Gap
- hafnium dioxide (HfO₂): 5.8 eV
- magnesium oxide: 7.8 eV
- dimagnesium silicate: 8.7 eV
- strontium pyroniobate: 3.9 eV
- zinc molybdenum oxide (ZnMoO₄): 3.22 eV
- NdHfO₂N: 3.4 eV
- bismuth oxide fluoride (BiOF): 3.6 eV
- lithium cobalt(II) phosphate (LiCoPO₄): 4.6 eV
- Ca₂Sb₂O₂S₃: 2.36 eV
- sodium metaantimonate (NaSbO₃): 3.6 eV